Experimental results

formula, source, NMR chemical shift [ppm]
"CaH2 (Pnma, relative to aqueous CaCl₂, by solid-state NMR, on a powder, for Ca)", lab-measured, 95.8
"K2MoO4 (C2/m, relative to aqueous Na₂MoO₄, by magic-angle-spinning NMR, for Mo)", lab-measured, -17.5